Some typical values of the bandgap are 0.89 eV for Cu0.55Ag0.4InTe2 and 0.86 eV for thallium indium ditelluride (TlInTe₂).